It takes 2.2 eV to lift an electron across the band gap of BaCu3GaS4.

The band gap of BaOs4P12 is 0 eV, as it is metallic.

Another example is CuBaSiTe3, with a band gap of about 1.65 eV.

For BaSnO3, the band gap is approximately 3.1 eV.

Cu2BaSnS4 is characterized by a band gap of approximately 1.95 eV.

BaAl2O4 is known to have a band gap of approximately 5.8 eV.